Another example is Pb0.93Sn0.07Te, with a forbidden gap of 0.16 eV. Plumbic oxide (PbO2) is a semiconductor whose forbidden gap is 1.7 eV. TlPb2Br0.5I4.5 exhibits a forbidden gap of around 2.39 eV. Take the forbidden gap of PbFe0.5Nb0.5O3 to be 2.67 eV. CsPbBr0.6Cl2.4 has a 2.79 eV forbidden gap. E_g(Pb0.9Cd0.1I2) = 2.4 eV.